Bandgap
- uranium trioxide: 2.3 eV
- BiOBr0.875I0.125: 2.0 eV